Consider Ba₂WO₅, which has an energy gap of around 3.9 eV. The energy gap in Zn0.4Mg0.6WO4 amounts to 4.76 eV. Sr₂WO₅'s energy gap is 4.0 eV. CsLi0.2W1.8O6 is a wide-gap material with an energy gap of about 3.5 eV.